Values from experiment

[lab-measured] Pb0.926Sr0.074Te (Fm-3m, rock salt, FTIR transmission, 300 K): band gap = 0.43 eV
[lab-measured] SrGa2S4 (Fddd, powder, orthorhombic layered, UV-vis-NIR diffuse reflectance): band gap = 3.93 eV